Table 6. Band gap of some solids
Material	$E_g$ (eV)
CaC6	0
C2RhU2	0
C4H4N6O5	2.45
Nb6C5	0